Measured properties

## BaTiO3 (R3m): Rhombohedral-to-orthorhombic ferroelectric transition temperature on heating with 3% of Ti replaced by Sn, up from -64 C in undoped BaTiO3
Experimental results
value: -14 degrees C

## ScS (Fm-3m, powder): Order-disorder temperature of the scandium vacancies in Sc0.81S (19% of Sc sites empty): below it the vacancies order on alternate (111) metal planes (R-3m), above it they are random in the rock-salt lattice (uncertainty 20 degrees C)
Experimental results
value: 700 degrees C

## BaTiO3 (R3m): Ferroelectric ordering temperature (diffuse transition), cubic paraelectric to rhombohedral on cooling, of BaTiO3 with 15% of Ti replaced by Sn; down from 42 C at 11% Sn
Experimental results
value: 13 degrees C

## Ba2TaBiO6 (R-3, powder): Approximate temperature at which Ba2BiTaO6 changes on heating from the rhombohedral R-3 structure (stable at room temperature) to the cubic Fm-3m structure; the transition appears continuous (second order)
Experimental results
value: 250 degrees C

## NbPO5 (Pnma, powder): Approximate temperature of the structural transition between the two tetragonal forms of NbPO5: P4/n is found below it and P4/nmm above it (not a transition from the Pnma phase)
Experimental results
value: 200 degrees C

## Mo (Im-3m): Temperature at which a bcc Mo-Cr alloy with 60% Cr was shown to unmix into Mo-rich and Cr-rich solid solutions after annealing for over a year (a point inside the miscibility gap, so a lower bound on its critical temperature; the heat of mixing is positive)
Experimental results
value: 800 degrees C

## BaTiO3 (R3m): Ferroelectric ordering (Curie) temperature, rhombohedral to cubic paraelectric in one dielectric anomaly, with 11% of Ti replaced by Sn; down from a Curie point of 130 C in undoped BaTiO3
Experimental results
value: 41 degrees C